Table 8. Band gap of some solids
Material	$E_g$ (eV)
K2Cd2Te3	1.93
K8Na3Tl13	0